MgY6Si2S14
Gap: 2.26 eV

AgBi(PS3)2
Gap: 1.7 eV

Cu2CdGeS3.2Se0.8
Gap: 1.88 eV

SrTmCuS3
Gap: 2.57 eV

C10H4N4S4
Gap: 2.61 eV

MnS2
Gap: 2.0 eV

Lu2SO2
Gap: 4.48 eV

Cu2Sn0.5Si0.5S3
Gap: 1.4 eV

S
Gap: 2.6 eV

Na6Cd7S10
Gap: 2.62 eV